Band gap
- Cs₂AgTlCl₆: 1.96 eV
- CsSnCl2.7Br0.3: 2.71 eV
- tetracesium lead hexabromide: 3.9 eV
- CsPbBr0.3Cl2.7: 2.86 eV